Band gap
- NaGe3P3: 2.06 eV
- Mo5Ge3: 0 eV
- CuLa3GeSe7: 2.0 eV
- GeAs: 0.8 eV